Some typical values of the band gap are 0 eV for NiAg2O2 and 0 eV for YNiGe3.